BiSnSbO6 is known to have a bandgap of approximately 2.83 eV.

What is the bandgap of SbSeBr? It is about 1.84 eV.

Take the bandgap of Ge2Sb2Te5 to be about 0.5 eV.

Y4GaSbS9 is a semiconductor with a bandgap of approximately 2.06 eV.

For Sr3AlSb3, $E_g$ = 0.7 eV.

The valence and conduction bands of Ga0.938In0.062As0.059Sb0.941 are separated by around 0.64 eV.